The band gap is 2.67 eV in CuAlSe₂, against 2.2 eV in Al₅C₃N.

MgAl is metallic, so its band gap is 0 eV.

For Li₅AlSe₄, E_g = 3.65 eV.